Experimental results

[lab-measured] GaP (P63mc, nanostructure, 4 K): Linear coefficient A of the energy of the 2.251 eV bound-exciton (gamma) photoluminescence line of wurtzite GaP under uniaxial strain e along the c axis (tension positive, up to 6%), in the fit E = E0 + A e + B e^2 with B = -30.8 eV. Negative means a redshift under tension. The line comes from a localized state resonant in the conduction band and does not follow the fundamental gap: value = -2.511 eV per unit strain
[lab-measured] CdSe (P63mc): Exciton deformation potential C1 of wurtzite CdSe: the shift common to the A, B and C exciton energies per unit strain along c (ezz, which accompanies basal biaxial strain) at fixed a, tension positive, leaving out the crystal-field term C3 that adds to it for the A exciton: value = -0.76 eV per unit strain